Band gap
- Ti0.95Zr0.05O2: 2.81 eV
- Zr0.2Ti0.8S3: 1.19 eV
- ZrSiS: 0 eV
- Zr2Fe: 0 eV
- KZrCuS3: 1.4 eV
- Zr3Al: 0 eV